Band gap
- rubidium calcium trifluoride (RbCaF3): 10.9 eV
- cerium fluorosulfide (CeSF): 2.08 eV
- barium copper sulfur fluoride (BaCuSF): 3.2 eV
- gallium fluoride (GaF3): 9.8 eV
- barium difluoride (BaF2): 10.59 eV
- lithium strontium hexafluoroaluminate: 10.4 eV